$E_g$(Mn4Ta2O9) = 3.5 eV.

CaRuO3 is a metal, with no band gap.